Gap
- Cs2Au2Br6: 1.6 eV
- cesium sodium iron chloride (Cs2NaFeCl6): 2.07 eV